Experimental results

formula, source, unit cell
"C6H7ON3S (P21/c, 294 K)", measured, 10.0 Å³ per atom
"YNi4Si (P6/mmm, powder, hexagonal CaCu5-type, 300 K)", measured, "a = 4.89 Å, c = 3.96 Å"
"NaNd2OsO6 (P21/c, 294 K)", measured, 12.9 Å³ per atom
"PH9C5N2O5 (P21/c, 297 K)", measured, 10.0 Å³ per atom
SrCd2Sb2 (P-3m1), measured, "a = 4.71 Å, c = 7.82 Å, 30.0 Å³ per atom"
"C4H5O2N3 (P1, 105 K)", measured, 9.7 Å³ per atom
NaPr2RuO6 (P21/c), measured, 12.9 Å³ per atom
"C12H26Cl4N2O2Pt (P-1, 293 K)", measured, 10.8 Å³ per atom
"KNb(CuSe2)2 (Ama2, 106 K)", measured, "a = 7.64 Å, b = 18.79 Å, c = 5.66 Å"
SmInAg2 (Fm-3m), measured, "a = 7 Å, 21.4 Å³ per atom"
SrNb8O14 (Pbam), measured, "a = 9.26 Å, b = 10.3 Å, c = 5.95 Å, 12.3 Å³ per atom"
"GdRh3B (Pm-3m, powder, cubic perovskite, 300 K)", measured, a = 4.17 Å
"MnAg4Sb2S6 (P21/c, 300 K)", measured, 21.6 Å³ per atom
"In0.532Ga0.468As (F-43m, zinc blende)", measured, a = 5.87 Å
"C20H12Cl8Cu2F4N4 (P-1, 170 K)", measured, "a = 7.43 Å, b = 8.78 Å, c = 10.59 Å"
"CuAlGeSe4 (I-4, powder, 295 K)", measured, "a = 5.56 Å, c = 10.68 Å"